Reported measurements

Na4CuP6H8O22 (P-1) by measurement -> unit cell 11.08 Å³ per atom
VS2N3Cl2 (P-1) by measurement -> unit cell a = 5.713 Å, b = 6.957 Å, c = 7.729 Å
Pr2Co2SiC (Immm, 296 K) by measurement -> unit cell a = 4.003 Å, b = 6.106 Å, c = 8.989 Å, 18.31 Å³ per atom
Na2MgAlF7 (Imm2) by measurement -> unit cell a = 7.051 Å, b = 9.968 Å, c = 7.285 Å, 11.64 Å³ per atom
Hf2CSe (P63/mmc, powder, 303 K) by measurement -> unit cell a = 3.42 Å
C9H9N (P-1, 200 K) by measurement -> unit cell 9.76 Å³ per atom
Rb2AgPS4 (P-1) by measurement -> unit cell a = 6.6 Å, b = 6.856 Å, c = 10.943 Å
Sn3PO5F (P21/c, 295 K) by measurement -> unit cell a = 4.886 Å, b = 11.448 Å
YAlGe (Cmcm) by measurement -> unit cell a = 4.05 Å, b = 10.44 Å, c = 5.765 Å
TiSi2 (P6422, film) by measurement -> unit cell a = 4.69 Å, c = 6.49 Å
H11C6Cl3O2 (P21/c, 223 K) by measurement -> unit cell 11.32 Å³ per atom
C5H11PN2F4 (P-1, 173 K) by measurement -> unit cell 8.93 Å³ per atom